{"formula": "TiO2 (P42/mnm, powder): Solubility of SiO2 in rutile TiO2 in contact with coesite at 6 GPa and 1600 C, a rough lower limit. About 90% of the dissolved Si is six-coordinated, as on the Ti site", "source": "measured", "value [wt% SiO2]": 0.6}